For LaS0.813Se0.187F, E_g = 2.53 eV.

How wide is the gap in CsGaSnS4? It's 3.02 eV.